Table 3. Band gap of some solids
Material	E_g (eV)
dibismuth tritelluride	0.15
Bi0.3Sb1.7Te3	0.2
BiPd	0
PbBi2Se4	0.32